Rubidium molybdenyl iodate (RbMoO3(IO3)) is characterized by a forbidden gap of 3.1 eV.

Dirubidium telluride (Rb2Te) and rubidium iodide have forbidden gaps of 3.3 and 6.1 eV, respectively.

It takes 4.75 eV to lift an electron across the forbidden gap of Rb2Cd(SeO3)2.